RuO2 (P42/mnm, calorimetric) was studied experimentally, and its Debye temperature equals 650 K. La3Ni1.89Sn7 (Cmmm, orthorhombic La3Co2Sn7-type, calorimetric) was studied experimentally, and its Debye temperature equals 250 K. Cr2Ge2Te6 (R-3, layered rhombohedral, calorimetric) was studied experimentally, and its Debye temperature equals 198 K. La(CoGe)2 (I4/mmm, calorimetric) was studied experimentally, and its Debye temperature equals 370 K.